How wide is the band gap in lithium metavanadate? It's 3.1 eV. Another example is lithium nickel dioxide, with a band gap of about 0.4 eV. Lithium tantalate (LiTaO3) is a wide-gap material with a band gap of 4.7 eV. The valence and conduction bands of Li0.9Zn0.1Ge1.9Ga0.1N3 are separated by about 3.72 eV. The conduction band of Li5GaSe4 lies 3.2 eV above its valence band. LiAlB14 exhibits a band gap of around 1.82 eV. Li2SrSnS4 (E_g = 3.1 eV) is a wide-gap material. The band gap of Li3CaMnN3 (1.19 eV) is narrower than that of LiEuPSe4 (2.0 eV). Li2SrGeS4 has a 3.75 eV band gap.